Values from experiment

Gd2CuO4 (I4/mmm, 295 K) | experimental | unit cell a = 3.892 Å, c = 11.878 Å